K₃Ta₃B₂O₁₂
Gap: 4.0 eV

BMo₂
Gap: 0 eV

TmNi₂B₂C
Gap: 0 eV

LuNi₂B₂C
Gap: 0 eV